Table 3. Bandgap of some solids
Material	Eg (eV)
LiSrAlF6	10.4
Fe3Al	0
Al2O3 (sapphire)	9.0
Nb3Al	0
Mn2Al3	0
Al0.28In1.72Se3	2.0
AlAu4	0
Al2Sc	0
Ce3Al11	0
CdAl2S4	4.2